{"formula": "CaZn11 (I41/amd): Solubility limit of Al in CaZn11: the upper end of the observed range of x (from 0) over which Ca(Zn1-xAlx)11 keeps the BaCd11-type structure, with Al replacing Zn", "source": "measured", "value [Al fraction x of the Zn sites]": 0.018}